## U2Fe2Sn (P4/mbm)
Experimental results
unit cell: a = 7.296 Å, c = 3.446 Å, 18.34 Å³ per atom

## H9S3N5O6 (Cc)
Experimental results
unit cell: 9.66 Å³ per atom

## CsMoP2HO9 (P21/c)
Experimental results
unit cell: 15.16 Å³ per atom

## NaAsSe2 (Pbca)
Experimental results
unit cell: a = 5.83 Å, b = 24.27 Å, c = 11.82 Å, 26.13 Å³ per atom

## Ba0.5Sr2.5V2O8 (R-3m)
Experimental results
unit cell: a = 5.65 Å, c = 20.279 Å

## Rb2NaMnO4 (P21/m, 293 K)
Experimental results
unit cell: 17.55 Å³ per atom

## Cu4SnS4 (P21/c, monoclinic low-temperature phase, Cu4GeS4 type, 170 K)
Experimental results
unit cell: a = 10.058 Å, b = 13.489 Å, c = 10.085 Å

## Y3Si5N9O (Pbcm, 150 K)
Experimental results
unit cell: a = 4.97 Å, b = 16.119 Å, c = 10.628 Å, 11.82 Å³ per atom